Band gap
- In0.14Ga0.86Sb: 0.55 eV
- Cd3In2Te6: 1.16 eV
- CaAuIn2: 0 eV
- LaIn3: 0 eV
- diindium trisulfide (In2S3): 2.0 eV
- Al0.25Ga0.25In0.5P: 2.25 eV